What is the band gap of Nd4Se3O4? It is 1.87 eV.

Ba2Cr4GeSe10 is characterized by a band gap of 0.64 eV.